The energy gap in La2CuSbS5 amounts to 2.06 eV.

For cadmium monoantimonide, $E_g$ = 0.45 eV.